Band gap
- LaPdBi: 0.05 eV
- V3Pd: 0 eV